Measured properties

composition	thermal conductivity of the isotopically enriched crystal (measured) [W/(m K)]
BN (F-43m, 295 K)	1600